Measured properties

NaMnF4 (P21/c, powder, 4 K): Monoclinic angle beta (P21/c) in the antiferromagnetic state at 4 K, against 108.62(1)° in the paramagnetic state at 70 K; the difference includes the ordinary effect of cooling | experimental | value 108.67 degrees
SrTiO3 (Pm-3m, film): Out-of-phase octahedral tilt angle in the TiO2 planes inside the CaTiO3 layers of a (001) (SrTiO3)27/(CaTiO3)27 superlattice, whose SrTiO3 layers stay untilted (measurement error about 2 degrees) | experimental | value 10.04 degrees
K2SnCl6 (Fm-3m, 262 K): Rotation angle of the SnCl6 octahedra about c in the tetragonal P4/mnc phase of K2SnCl6 at 262 K, just below the transition (zero in cubic Fm-3m) | experimental | value 2.23 degrees
YTaO4 (P2/c, powder, I2 setting): Room-temperature monoclinic angle beta of the fergusonite M phase of YTaO4 (C2/c type) in the body-centred I2 setting, not the standard C setting; down from 96.329 degrees in the M' phase (P2/c, in its P2/a setting) | experimental | value 95.525 degrees
BiI (C2/m, 302 K): Monoclinic angle of beta-Bi4I4 (C2/m, one layer per cell) at 302 K; up from 92.979 deg in the same crystal as alpha-Bi4I4 (C2/m, two layers per cell) at 135 K | experimental | value 107.89 degrees
LaNbO4 (C2/c, powder, I2/c setting, 293 K): Monoclinic angle beta in the I2/c setting (90° would be tetragonal scheelite) of LaNbO4 with 25% of Nb replaced by Sb, at 20 °C | experimental | value 91.71 degrees
Mn3Ge (P63/mmc, powder): Approximate angle of the Mn moments from the c axis under 1 GPa of hydrostatic pressure (90 degrees is the coplanar triangular antiferromagnet at ambient pressure, 0 is a ferromagnet along c) | experimental | value 70 degrees
Ba2BiSbO6 (R-3, powder, 295 K): Rhombohedral angle of the primitive R-3 cell at room temperature with half of the Ba replaced by Sr (BaSrBiSbO6); it falls from 60.202 degrees in undoped Ba2BiSbO6 (60 degrees is a cubic metric) | experimental | value 60.045 degrees